Sb0.4Bi0.6SeI (E_g = 1.34 eV) is a semiconductor.

Ge(SeO3)2 is known to have a band gap of about 5.27 eV.

With a band gap of 0.75 eV, Se0.5Te0.5 is a semiconductor.

GdMo6Se8 is metallic, so its band gap is 0 eV.

Silver chromium diselenide is known to have a band gap of 0.5 eV.

How wide is the band gap in ZnCd2Se3? It's around 1.99 eV.

InSb2Se4Br's band gap is 1.35 eV.

The conduction band of antimony selenide iodide lies approximately 1.7 eV above its valence band.

Cd5Te4Se is known to have a band gap of 1.43 eV.

The band gap in SrHgGeSe4 amounts to 2.42 eV.